Q: What ordered moment has been measured for DyTiSi (P4/nmm, give or take 0.3, at 2 K, by neutron diffraction, on a powder, for Dy)?
A: 9.4 μB.

Q: What ordered moment has been measured for RbFe(MoO4)2 (P-3, for Fe, 2 K)?
A: 3.9 μB.

Q: What ordered moment has been measured for YbP0.84 (Fm-3m, for Yb)?
A: 1.03 μB.

Task: give the experimental result for NdSi2Rh2 (I4/mmm, give or take 0.15, at 4.2 K, by neutron diffraction, on a polycrystal, for Nd).
Answer: ordered moment 3.25 μB

Q: What ordered moment has been measured for MnV2O4 (Fd-3m, roughly, at 5 K, by neutron diffraction, on a powder, for V)?
A: 1.3 μB.

Task: give the experimental result for CePd2Al3 (P6/mmm, polycrystal, for Ce).
Answer: ordered moment 0.47 μB

Q: What ordered moment has been measured for TbMgSn (I4/mmm, powder, for Tb, 2 K)?
A: 8.28 μB.

Task: give the experimental result for DyNi2B2C (I4/mmm, at a low temperature, by neutron diffraction, on a polycrystal, for Dy).
Answer: ordered moment 8.47 μB

Task: give the experimental result for LiNi0.5Mn1.5O4 (P4332, at 5 K, by neutron diffraction, on a powder, for Ni).
Answer: ordered moment 1.6 μB

Task: give the experimental result for CeRhIn4.84Sn0.16 (P4/mmm, tetragonal HoCoGa5-type, for Ce).
Answer: ordered moment 0.49 μB

Task: give the experimental result for HoFe4Al8 (I4/mmm, for Fe).
Answer: ordered moment 1 μB

Task: give the experimental result for USb (Fm-3m, for U).
Answer: ordered moment 2.85 μB